What is the band gap of LaRu4As12? It has none, as it is a metal. The band gap of Ge13Lu3Ru4 is 0 eV, as it is metallic. LuRu2 is metallic, so its band gap is 0 eV. B4Ru4Sc has a band gap of 0 eV. It is a metal. CaRuO3 is a metallic conductor, and has no band gap. Nb0.6Ru0.4 has a band gap of 0 eV. It is a metal. For URuSn, the band gap is zero. For CeRuSiH, the band gap is zero. For RuGa2, E_g = 0.42 eV. The band gap in RuS1.96 amounts to 1.38 eV.